| formula | elastic constant C11 [GPa], measured |
|---|---|
| Cu (Fm-3m, fcc, 300 K) | 167 |
| Ta (Im-3m, 298 K) | 266 |